For Cs₂SnGeBr₆, E_g = 1.9 eV. With a band gap of approximately 2.08 eV, CsPbPSe₄ is a semiconductor. Ba₂Cr₄GeSe₁₀ (E_g = 0.64 eV) is a semiconductor. What is the band gap of chromium sulfur bromide? It is approximately 1.5 eV. Chromium(II) telluride has a band gap of 0 eV. It is a metal. E_g(chromium orthoniobate) = 2.39 eV. The band gap in Sr₂CrNbO₆ amounts to about 2.36 eV. For chromic anhydride, E_g = 2.0 eV. The band gap of chromium antimonide is 0 eV, as it is metallic. Heptachromium tricarbide (Cr₇C₃) is a metal (E_g = 0 eV).